| Compound | $E_g$ (eV) |
|---|---|
| Cu2EuGeSe4 | 1.74 |
| Ca6SiGeO2 | 0.84 |
| Na8Eu2(Ge2S6)2 | 2.15 |
| Nd4(GeS4)3 | 2.62 |
| SrAlGe | 0 |
| CeCoGe2 | 0 |
| Cu2ZnSn0.1Ge0.9S4 | 2.2 |
| Ge0.8Si0.2 | 0.86 |
| Cu0.635Ga0.62Ge0.375S2 | 2.29 |
| MnZn(GeN2)2 | 2.6 |